Table 1. Bandgap of some solids
Material	E_g (eV)
Ir3Th7	0
IrP2	1.1
Ir3Si5Y2	0
UIr	0
GeIrZr	0
TiIrSb	2.4
LaIr2Si2	0
Ir2La	0
Sn4Ir	0
UIrGe	0